| Compound | Forbidden gap (eV) |
|---|---|
| calcium lanthanum sulfide (CaLa₂S₄) | 2.7 |
| calcium diiodide (CaI₂) | 6.0 |
| calcium pyroantimonate | 4.02 |
| CaFeSeO (Pnma) | 1.83 |